CaMo6S8 has no band gap: it is a metal.

E_g(Ca2Si) = 0.9 eV.

Li3CaMnN3 possesses a band gap of 1.19 eV.

Ca3AlSb3 exhibits a band gap of 0.65 eV.

For Ca, the band gap is zero.

Ca2PbO4 is characterized by a band gap of 2.94 eV.